Gap
- niobium arsenide: 0 eV
- NbPRh: 0 eV
- Ba3LaNb3O12: 4.07 eV
- niobium pentabromide: 2.0 eV
- niobium dioxyfluoride (NbO2F): 3.2 eV
- niobium pentachloride (NbCl5): 2.7 eV
- strontium bismuth niobate (SrBi2Nb2O9): 3.43 eV
- Nb5GaSn2: 0 eV
- ferric niobate: 2.05 eV
- ZrNb6: 0 eV